formula & method & melting point [K] \\
\hline
Cu2SiS3 (Cmc21) & experiment & 1201 \\
La2O3 (Im-3m) & experiment & 2578 \\
ScAg2 (I4/mmm, polycrystal) & experiment & 1450 \\
AgF (Fm-3m) & experiment & 708 \\
LaGaO3 (R-3c) & experiment & 1971 \\
C6H4ClN3 (Fdd2) & experiment & 378 \\
As2S3 (P21/c) & experiment & 585.1 \\
KCl (Fm-3m) & experiment & 1044 \\
K3CeCl6 (Fm-3m) & experiment & 908 \\
AlIr (Pm-3m) & experiment & 2393 \\
CH2N4 (P1) & experiment & 430 \\
C5H5NO (P41212) & experiment & 339 \\
Fe2As (P4/nmm) & experiment & 1203 \\
BeAl2O4 (Pnma) & experiment & 2143 \\
Ti2Cu (I4/mmm) & experiment & 1288 \\
Mg2Ba (P63/mmc) & experiment & 880 \\
Dy2O3 (Im-3m) & experiment & 2681 \\
Tb (Im-3m) & experiment & 1629 \\
Cu2HgSnSe4 (I-42m, polycrystal) & experiment & 981 \\
C12H26 (P-1) & experiment & 263.6 \\
La2Pd3Ge5 (Ibam) & experiment & 1331 \\
Ho2S3 (P21/m, polycrystal) & experiment & 1970 \\
SnSe2 (P-3m1) & experiment & 923 \\
K2TeBr6 (Fm-3m) & experiment & 920 \\